LaRu3Si2 is a metal (Eg = 0 eV). For Fe5SiB2, the band gap is zero. For KEuSiS4, the band gap is 1.72 eV. HfIrSi is a metallic conductor, and has no band gap. NbRuSi is a metallic conductor, and has no band gap. PtSi is metallic, so its band gap is 0 eV. PdSi has no band gap: it is a metal. What is the band gap of Cu2BaSiSe4? It is around 2.62 eV. Y5Si3 has a band gap of 0 eV. It is a metal. Mg2Si exhibits a band gap of about 0.78 eV.